Laboratory data

composition	shear modulus (lab-measured) [GPa]
Dy2SrAl2O7 (I4/mmm, polycrystal)	109
SiO2 (P42/mnm)	220
Fe2SiO4 (Fd-3m)	74
AlRu (Pm-3m, polycrystal)	106
CaCO3 (Pnma, at room temperature, by Brillouin spectroscopy, on a natural single crystal)	36
VPd3 (I4/mmm)	76